Cs₂Sn₂Br₃I₃ is characterized by an energy gap of around 1.56 eV.

HgI₂ (tetragonal) has an energy gap of about 2.13 eV.

What is the energy gap of Mo₆Te₆I₂? It has none, as it is a metal.

The energy gap of PbI₂ is 2.32 eV.

Cs2SnI5.28Cl0.72 is known to have an energy gap of 1.38 eV.

With an energy gap of approximately 2.3 eV, SbI₃ is a semiconductor.